{"formula": "Rb4Sn2Au7 (R-3m)", "source": "experimental", "unit cell": "a = 6.801 Å, c = 29.09 Å, 29.88 Å³ per atom"}
{"formula": "Gd (P63/mmc)", "source": "experimental", "unit cell": "a = 3.636 Å, c = 5.783 Å, 33.10 Å³ per atom"}
{"formula": "NdCuO2 (R-3m)", "source": "experimental", "unit cell": "a = 3.71 Å, c = 17.1 Å, 16.99 Å³ per atom"}
{"formula": "Zn3Fe8NiO16 (Fd-3m)", "source": "experimental", "unit cell": "a = 8.44 Å"}
{"formula": "TlAgSe (Pnma)", "source": "experimental", "unit cell": "b = 4.638 Å"}
{"formula": "Nb0.762B2 (P6/mmm, 295 K)", "source": "experimental", "unit cell": "a = 3.102 Å, c = 3.32 Å"}
{"formula": "Ti5Ga1.5Ge1.5 (P63/mcm)", "source": "experimental", "unit cell": "a = 7.5 Å, c = 5.2 Å"}
{"formula": "URhGa (P-62m, 295 K)", "source": "experimental", "unit cell": "c = 3.945 Å"}
{"formula": "ZnH10C5N2O8 (P-1, 293 K)", "source": "experimental", "unit cell": "9.56 Å³ per atom"}
{"formula": "PtSb1.4Sn0.6 (Pnnm, marcasite (FeAs2-type), Pnnm setting, 300 K)", "source": "experimental", "unit cell": "a = 5.35 Å, b = 6.6 Å, c = 3.93 Å"}
{"formula": "SrIn2P2 (P63/mmc, 90 K)", "source": "experimental", "unit cell": "a = 4.095 Å, c = 17.812 Å, 25.86 Å³ per atom"}
{"formula": "NaCd0.5Sn1.5O4 (Pnma, 298 K)", "source": "experimental", "unit cell": "a = 9.56 Å, b = 3.171 Å, c = 11.281 Å"}
{"formula": "ErSnPd2 (Fm-3m)", "source": "experimental", "unit cell": "a = 6.685 Å, 18.67 Å³ per atom"}
{"formula": "LaTe3 (Cmcm)", "source": "experimental", "unit cell": "a = 4.404 Å, c = 4.421 Å"}
{"formula": "Er2Ti2O7 (Fd-3m, powder, cubic pyrochlore, 300 K)", "source": "experimental", "unit cell": "a = 10.073 Å"}
{"formula": "ErSeO3F (P21/c)", "source": "experimental", "unit cell": "a = 6.555 Å, b = 6.874 Å, c = 7.152 Å"}
{"formula": "Y(MnSi)2 (I4/mmm, powder, 80 K)", "source": "experimental", "unit cell": "a = 3.939 Å, c = 10.501 Å"}
{"formula": "C18H4F14N4 (P21/c, 100 K)", "source": "experimental", "unit cell": "a = 5.469 Å, b = 8.662 Å"}
{"formula": "TaAlRu2 (Fm-3m, powder)", "source": "experimental", "unit cell": "a = 6.13 Å"}
{"formula": "Cs2CrN5O15 (P3221)", "source": "experimental", "unit cell": "a = 11.062 Å, c = 9.919 Å, 15.23 Å³ per atom"}
{"formula": "SiO2 (P63/mmc)", "source": "experimental", "unit cell": "a = 5.052 Å, c = 8.27 Å, 15.23 Å³ per atom"}
{"formula": "Na2TeC2 (I4/mmm)", "source": "experimental", "unit cell": "a = 5.873 Å, c = 5.874 Å, 20.26 Å³ per atom"}
{"formula": "Nb3.036Al0.964 (Pm-3n)", "source": "experimental", "unit cell": "a = 5.184 Å"}
{"formula": "C6H3FNO (P-1, 293 K)", "source": "experimental", "unit cell": "10.90 Å³ per atom"}
{"formula": "Li13Sn5 (P-3m1)", "source": "experimental", "unit cell": "a = 4.7 Å, c = 17.12 Å, 18.20 Å³ per atom"}
{"formula": "Sr4P5Pd5 (Cmcm)", "source": "experimental", "unit cell": "a = 4.177 Å, b = 31.377 Å, c = 8.581 Å, 20.08 Å³ per atom"}
{"formula": "BiOBr0.125I0.875 (P4/nmm)", "source": "experimental", "unit cell": "a = 3.99 Å, c = 9.119 Å"}
{"formula": "YbIn (Pm-3m)", "source": "experimental", "unit cell": "a = 3.808 Å"}
{"formula": "MgTi2O5 (Cmcm, powder)", "source": "experimental", "unit cell": "a = 3.739 Å, b = 9.719 Å, c = 10.016 Å"}
{"formula": "H8C3N2O (P21212, 100 K)", "source": "experimental", "unit cell": "a = 4.91 Å, b = 10.852 Å, c = 4.577 Å, 8.71 Å³ per atom"}
{"formula": "Pb0.5Ba0.5ZrO3 (Pm-3m)", "source": "experimental", "unit cell": "a = 4.182 Å"}
{"formula": "Na3HS (Pnma, powder, orthorhombic anti-GdFeO3 type, 300 K)", "source": "experimental", "unit cell": "b = 8.898 Å, c = 6.287 Å"}